| Material | Forbidden gap (eV) |
|---|---|
| Pb2BO3Br | 3.33 |
| CsZn0.25W1.75O6 | 3.5 |